Table 3. Band gap of some solids
Material	E_g (eV)
cadmium germanium diphosphide (CdGeP2)	1.8
Cu6PS5Br	2.2